The valence and conduction bands of CsSbS6 are separated by 2.25 eV. The gap is 3.1 eV in Cs4GeP4S12, against 2.36 eV in CsPbBr2.7Cl0.3. CsMoO3(IO3) is known to have a gap of 3.1 eV. The gap of Cs3Bi2Br6.75Cl2.25 is 2.67 eV. Cs3Bi2I6Br3 possesses a gap of approximately 2.05 eV.